Y2O3 has a 5.6 eV band gap.

For Y3Ir, the band gap is zero.

YMg2Cu9 has a band gap of 0 eV. It is a metal.

The valence and conduction bands of Cs2LiYBr6 are separated by 5.7 eV.

What is the band gap of Y? It has none, as it is a metal.

What is the band gap of Y2S3? It is about 2.58 eV.